SnBi2S4
Band gap: 0.54 eV

NaBi3O4Cl2
Band gap: 3.04 eV

Bi2Se3
Band gap: 0.27 eV

BiOI
Band gap: 1.79 eV

Cs2BiAgBr6
Band gap: 2.19 eV

AgBiSe2
Band gap: 0.6 eV

BiPO4 (P21/c)
Band gap: 3.85 eV

RhBi2
Band gap: 0 eV

Sr3.00N0.97O0.050Bi1.060
Band gap: 0.89 eV

AgBiTe2
Band gap: 0.3 eV